Measured properties

compound	unit cell (measured)
Cs2NaLaCl6 (Fm-3m, powder)	a = 10.992 Å
Ca2Co2O5 (P2/c, 240 K)	11.94 Å³ per atom
C8H9NO6 (Pc, 298 K)	10.14 Å³ per atom
Na3UO4 (Fm-3m, 295 K)	a = 4.77 Å
K2ZnBr4 (P21/m)	a = 7.215 Å, c = 9.188 Å
CH2O (P-1, 180 K)	7.89 Å³ per atom
Mg0.9975Ti0.9975Cr0.005O3 (R-3)	a = 5.055 Å, c = 13.897 Å
Ni0.7Zn0.3Fe2O4 (Fd-3m)	a = 8.37 Å
BaSiP4(HO7)2 (P-1)	a = 4.61 Å, b = 6.595 Å, c = 8.975 Å
SrSiPt (P213, 293 K)	a = 6.499 Å
P3N5 (Imm2, powder)	b = 12.876 Å
VCoB3 (Cmcm)	a = 3.04 Å, b = 17.55 Å, c = 2.98 Å, 7.95 Å³ per atom